Zr3Au is metallic, so its band gap is 0 eV. Zr2Co is metallic, so its band gap is 0 eV. HfZr2 is metallic, so its band gap is 0 eV. It takes around 0.07 eV to lift an electron across the band gap of ZrTe5.